YbPd2Si2 is a metal (E_g = 0 eV).

YbPd2Sn is a metallic conductor, and has no band gap.